CsEuAsS3 is a semiconductor. Its band gap is around 2.0 eV. CsBe2BO3F2 is known to have a band gap of around 8.23 eV.